Band gap
- BaTiSe3: 0.2 eV
- TiS3: 1.07 eV
- Y4Ti(SeO)4: 0.32 eV
- ZrTiO4: 3.65 eV
- Zr0.2Ti0.8S3: 1.19 eV
- CaLa4Ti4O15: 3.79 eV
- Sr0.95La0.05TiO3: 3.02 eV
- Er2Ti2S2O5: 1.94 eV
- Re24Ti5: 0 eV
- TiCo: 0 eV